For Ca₃Ge₁₃Rh₄, the band gap is zero.

Ca₃WO₆ is characterized by a band gap of about 3.6 eV.

Consider Ca₂Pb, which has a band gap of about 0.46 eV.

The band gap in Ca₂Sb₂O₇ amounts to around 4.02 eV.

It takes 1.5 eV to lift an electron across the band gap of CaCuO₂.

CaIn₂S₄ is a semiconductor with a band gap of 1.98 eV.